| Compound | Eg (eV) |
|---|---|
| Cs3AuP2Se8 | 2.24 |
| Cs2In2Cl6 | 3.0 |